Ga4Fe3 is a metal (Eg = 0 eV). Dy(FeGe)2 is a metal, with no gap.